Table 9. Energy gap of some solids
Material	Eg (eV)
Ga0.6In0.4As	0.9
LiGa0.55In0.45Te2	1.84
Zn0.5Mg0.5Ga2O4	4.75
Ga0.75In0.25Sb	0.5
Y4GaSbS9	2.06
Cu0.59Ga0.575Ge0.42S2	2.41
Cu2Ga4Te7	1.04
GaNb4Se8	0.12
In0.14Ga0.86Sb	0.55
Al0.2Ga1.8O3	4.79